The band gap is 0.27 eV for FeSb2Te, 1.2 eV for Sb2Se3, 0 eV for V3Sb2, 3.3 eV for Sb5O7I, 0.5 eV for Ga0.75In0.25Sb, 2.12 eV for Nd4InSbS9, 0 eV for LaVSb3, 1.4 eV for Pb7Sb8S19, 0 eV for LaCuSb2 and 1.72 eV for AgSbS2.